Experimental results

Researchers measured LaCoGeH (P4/nmm) and found that its unit cell is a = 4.063 Å, c = 7.912 Å.
When Ga3Fe (P42/mnm) is measured, the unit cell is a = 6.26 Å, c = 6.58 Å, 16.12 Å³ per atom.
When Na2Sn2C3O6F3 (P-1, 302 K) is measured, the unit cell is 14.02 Å³ per atom.
When CuH2Pb2Br3O2 (I41/acd, 298 K) is measured, the unit cell is a = 14.171 Å, c = 15.849 Å, 19.89 Å³ per atom.
When C24H12F6 (P-1, 293 K) is measured, the unit cell is a = 9.624 Å, b = 9.777 Å, c = 10.267 Å.
When YBiO3 (Fm-3m, powder, defective fluorite-type cubic) is measured, the unit cell is a = 5.419 Å.
Researchers measured Er10Co3In10 (Pbam, powder) and found that its unit cell is a = 25.329 Å, b = 23.931 Å, c = 3.551 Å.
Researchers measured LiFePO4 (Pnma, powder) and found that its unit cell is a = 10.33 Å, b = 6 Å, c = 4.695 Å.
Researchers measured CuCrS2 (R3m, powder, layered rhombohedral, ordered, hexagonal setting) and found that its unit cell is a = 3.48 Å, c = 18.689 Å.
Researchers measured NdCrO4 (I41/amd) and found that its unit cell is a = 7.266 Å, c = 6.358 Å, 13.99 Å³ per atom.
Researchers measured Hf2Ni (I4/mcm) and found that its unit cell is a = 6.405 Å, c = 5.252 Å, 17.95 Å³ per atom.
Researchers measured Ti1.0188Al1.9566Ge0.0249 (I41/amd) and found that its unit cell is a = 3.97 Å, c = 24.304 Å.